Ag₂BiO₃
Forbidden gap: 1.25 eV

Nb₃Ag
Forbidden gap: 0 eV

AgGaGe₂Se₆
Forbidden gap: 2.15 eV

Al₂Ag₂Bi₂S₃Cl₈
Forbidden gap: 2.2 eV

AgBiSe₂
Forbidden gap: 0.6 eV

AgCrSe₂
Forbidden gap: 0.5 eV

AgBr0.75I0.25
Forbidden gap: 2.45 eV

CdAg
Forbidden gap: 0 eV

AgGa0.5In0.5Se2
Forbidden gap: 1.4 eV

Cu0.8Ag0.2In5S8
Forbidden gap: 1.34 eV